Experimental results

- ScN (Fm-3m, film, rocksalt, cathodoluminescence): smallest direct gap (lab-measured) 1.98 eV